| Crystal | Eg (eV) |
|---|---|
| Cs3Sb0.48Bi1.52Cl9 | 2.88 |
| CsInSe2 | 2.81 |
| Cs2ZnGe3Se8 | 2.31 |
| Cs2O | 2.0 |